NaZrCuS₃
Band gap: 1.4 eV

NaI
Band gap: 5.9 eV

NaNbO₃
Band gap: 3.4 eV

NaSnP
Band gap: 0.95 eV